Consider PbTa2V2O11, which has a bandgap of about 2.24 eV. How wide is the bandgap in KPb2Br5? It's around 4.12 eV. The accepted value for the bandgap of CsPbBr0.6Cl2.4 is 2.79 eV. Pb2Pd(SeO3)2Cl2 is a semiconductor. Its bandgap is around 1.96 eV. Take the bandgap of Pb0.83Sn0.17Se to be 0.11 eV. Pb3Yb is a metal, with no bandgap.